The accepted value for the energy gap of Ga0.938In0.062As0.059Sb0.941 is 0.64 eV.

LaIrAs is metallic, so its energy gap is 0 eV.